formula	unit cell (experimental)
U2Co3Ge (P63/mmc, polycrystal)	a = 5.203 Å, c = 7.687 Å
NaFePO4F (Pbcn, 293 K)	a = 5.129 Å, b = 14.085 Å, c = 11.404 Å, 12.87 Å³ per atom
LaOs2 (Fd-3m)	a = 7.736 Å, 19.29 Å³ per atom
CeAu5Cd (I4/mmm)	a = 7.143 Å, c = 5.461 Å
Ba(AsIr)2 (I4/mmm, polycrystal, 295 K)	a = 4.052 Å, c = 12.787 Å
Zn0.8Cd0.2Te (F-43m)	a = 6.186 Å
YbNi0.5Cu0.5Al (P-62m, hexagonal ZrNiAl type, 300 K)	a = 7.002 Å, c = 3.836 Å
P2W (Cmc21)	a = 3.165 Å, b = 11.16 Å, c = 4.973 Å, 14.64 Å³ per atom
C14H10O6U (C2/m, 296 K)	11.34 Å³ per atom
K3FeO4 (Pnma)	a = 7.702 Å, b = 9.092 Å, c = 7.837 Å, 17.15 Å³ per atom
KIO3 (Pm-3m)	a = 4.469 Å, 17.85 Å³ per atom
In0.92Pd0.888Au0.192 (Pm-3m)	a = 3.249 Å
HfPbS3 (Pnma)	a = 8.988 Å, b = 3.739 Å, c = 13.924 Å, 23.40 Å³ per atom
Sn4SI6 (C2/m)	35.67 Å³ per atom
Ti3Cu4 (I4/mmm)	a = 3.12 Å, c = 19.94 Å, 13.86 Å³ per atom
Sr2Mn3Sb2O2 (I4/mmm)	c = 20.11 Å
NaH3O2 (Pbca, 298.15 K)	c = 11.825 Å
La3Ni2O7 (Cmcm, Ruddlesden-Popper bilayer (2222), Cmcm setting, 300 K)	a = 20.529 Å, b = 5.446 Å, c = 5.392 Å
C5H5NOS2 (Pbca, 298 K)	a = 7.2 Å, b = 23.646 Å, c = 7.94 Å, 12.07 Å³ per atom
CaLa2B10O19 (C2)	10.33 Å³ per atom
Mn2As (P4/nmm)	a = 3.769 Å, c = 6.278 Å
WS2 (R3m)	a = 3.158 Å, c = 18.49 Å, 17.74 Å³ per atom
BiAsO4 (I41/a, powder)	a = 5.085 Å, c = 11.69 Å
TaClF8 (Pcca)	a = 10.049 Å, b = 5.775 Å, c = 10.67 Å, 15.48 Å³ per atom
Sr0.94Y0.04TiO3 (Pm-3m)	a = 3.904 Å
Sr2CuO2Cl2 (I4/mmm, K2NiF4-type body-centred tetragonal, 300 K)	a = 3.972 Å, c = 15.613 Å
C5H4O2 (P21/c, 291 K)	9.31 Å³ per atom
Fe3O4 (Fd-3m)	a = 8.378 Å, 10.50 Å³ per atom
PrCuSe2 (P21/c)	22.32 Å³ per atom
TbFeC2 (Amm2, polycrystal)	a = 3.637 Å, b = 4.558 Å, c = 5.997 Å
MnCoP (Pnma)	a = 5.947 Å, b = 3.504 Å, c = 6.726 Å, 11.68 Å³ per atom
C5H3O2N3 (P21/c, 150 K)	10.40 Å³ per atom